Values from experiment

As measured, LaPdSb (P63mc, hexagonal, ordered puckered Pd/Sb layers, 300 K) is found to have a unit cell of a = 4.613 Å, c = 8.147 Å.

Sn2Pt (Fm-3m) was studied experimentally, and its unit cell equals a = 6.433 Å.

Ca5MnSi9Pb9O33 (P-6) was studied experimentally, and its unit cell equals a = 9.85 Å, c = 10.13 Å, 14.93 Å³ per atom.

As measured, CoB (Pnma, powder) is found to have a unit cell of a = 5.25 Å, b = 3.042 Å, c = 3.956 Å.

CaMoO4 (I41/a, powder, tetragonal scheelite) was studied experimentally, and its unit cell equals a = 5.228 Å, c = 11.438 Å.

As measured, KH10C5S2NO2 (P21/c, 290 K) is found to have a unit cell of 10.70 Å³ per atom.

As measured, CdP2 (P43212) is found to have a unit cell of a = 5.283 Å, c = 19.808 Å, 23.04 Å³ per atom.

As measured, Ti0.2Hf0.8NiSn (F-43m) is found to have a unit cell of a = 6.071 Å.

CeRhAs (Pnma) was studied experimentally, and its unit cell equals a = 7.535 Å, b = 4.308 Å, c = 7.365 Å.

As measured, C7H7N2 (P-1, 110 K) is found to have a unit cell of 9.45 Å³ per atom.

As measured, CdCu2SnS4 (I-42m) is found to have a unit cell of a = 5.59 Å.

As measured, La0.5Nd0.5B6 (Pm-3m, nanostructure) is found to have a unit cell of a = 4.142 Å.

NiFeMnGa (F-43m, powder) was studied experimentally, and its unit cell equals a = 5.799 Å.

As measured, Cu10Hg2Sb4S13 (I-43m) is found to have a unit cell of a = 10.515 Å.

CH2ON3 (P21/c, 150 K) was studied experimentally, and its unit cell equals 9.92 Å³ per atom.

As measured, ZnSiP2 (I-42d, chalcopyrite) is found to have a unit cell of a = 5.399 Å, c = 10.45 Å.

La2NiO4.13 (I4/mmm) was studied experimentally, and its unit cell equals a = 3.859 Å, c = 12.679 Å.

AsH5CNO2 (C2/c, 293 K) was studied experimentally, and its unit cell equals 9.94 Å³ per atom.

As measured, EuZn2Sb2 (P-3m1, trigonal) is found to have a unit cell of a = 4.487 Å, c = 7.612 Å.

KCo2As2 (I4/mmm) was studied experimentally, and its unit cell equals a = 3.794 Å.

As measured, BaAg2Hg2O4 (P4/nbm) is found to have a unit cell of a = 6.786 Å, c = 7.08 Å, 18.11 Å³ per atom.

Pb0.823Cu3.177V4O12 (Im-3, 295 K) was studied experimentally, and its unit cell equals a = 7.331 Å.

As measured, K3AuO (Pm-3m) is found to have a unit cell of a = 5.24 Å, 28.78 Å³ per atom.

CHN (P21/c, 100 K) was studied experimentally, and its unit cell equals 9.58 Å³ per atom.